For KTiNbO5, the bandgap is 3.6 eV.

Take the bandgap of Na2KSb to be approximately 1.0 eV.

The bandgap in potassium lead chloride amounts to about 4.79 eV.

ErIr4B4 is metallic, so its bandgap is 0 eV.

The bandgap of yttrium iridate is 0.4 eV.

IrSb2 is a semiconductor with a bandgap of about 0.98 eV.